Laboratory data

Task: give the experimental result for KNb3O8 (Cmcm, powder).
Answer: band gap 3.7 eV